Bi2Zr2O7 exhibits a band gap of about 2.27 eV.

Another example is BaZr0.84Fe0.16O3, with a band gap of about 3.0 eV.